CsZnHoTe3 is a semiconductor whose band gap is about 2.12 eV.

Cs4GeP4Se12 is a semiconductor whose band gap is around 2.0 eV.

CsAgSe4's band gap is 1.63 eV.

Consider CsPbPSe4, which has a band gap of around 2.08 eV.

CsCdAuS2 is a wide-gap material with a band gap of 3.06 eV.

What is the band gap of Cs3AuP2Se8? It is 2.24 eV.